K₂ZnSe₂ has a 3.4 eV bandgap.

The accepted value for the bandgap of K₄Ce₂Ta₁₀O₃₀ is 2.3 eV.

What is the bandgap of K₄GeSe₄? It is around 2.46 eV.

Bi₂K is metallic, so its bandgap is 0 eV.

For KInSn₂S₆, the bandgap is approximately 2.17 eV.

The accepted value for the bandgap of K₂BaSnS₄ is around 3.09 eV.

KCu₄Se₃ has a bandgap of 0 eV. It is a metal.

Consider KClO₄, which has a bandgap of 6.0 eV.

KY(WO₄)₂'s bandgap is approximately 4.3 eV.

K₂ZnTe₂ is characterized by a bandgap of 3.0 eV.